Forbidden gap
- Ca5Bi2(NH)2: 0.94 eV
- bismuth selenide: 0.27 eV
- dibismuth tetroxide (BiO2): 2.0 eV
- Bi2O2NCN: 1.8 eV
- BaBiSe3: 0.9 eV
- AgBi(PSe3)2: 1.4 eV